The band gap of Pb4(BO3)2SO4 (3.65 eV) is narrower than that of Li0.016Ni0.984O (3.85 eV).

The band gap of Al23O27N5 is 6.2 eV.

E_g(Ge0.969Ga0.026Mo0.005O2) = 4.6 eV.

Hg2Nb2O7 has a 1.8 eV band gap.

It takes about 2.65 eV to lift an electron across the band gap of Mn(SbO2)2.

The valence and conduction bands of CuWO4 are separated by about 2.3 eV.

The valence and conduction bands of Hg2Ta2O7 are separated by 1.8 eV.

Ca2Ge7O16 is characterized by a band gap of 5.5 eV.

The conduction band of Co2GeO4 lies 3.16 eV above its valence band.